Values from experiment

FeBr2 (P-3m1): Exchange constant 2J1 between nearest-neighbour Fe spins within a triangular layer, as a frequency (energy/h), from measured spin waves described by an effective S = 1 Hamiltonian; positive favours parallel spins (uncertainty 0.008 THz) by measurement -> value 0.152 THz